Band gap
- copper(II) niobate (CuNb2O6): 1.9 eV
- BiCuSeO: 0.8 eV
- Cu3NbS3.2Se0.8: 2.43 eV
- CuGa0.95In0.05S2: 2.41 eV
- CuCd2InSe4: 1.05 eV
- CsCuPSe3: 2.44 eV